neodymium indate (NdInO3)
Bandgap: 4.13 eV

Nd4Se3O4
Bandgap: 1.87 eV

neodymium
Bandgap: 0 eV

neon
Bandgap: 21.58 eV